Pb2V2Se2O11 (Eg = 2.39 eV) is a semiconductor.

What is the band gap of C7H8N2O2? It is 2.49 eV.

ZnTiO3 has a 3.1 eV band gap.

Bi3O4Cl possesses a band gap of 2.8 eV.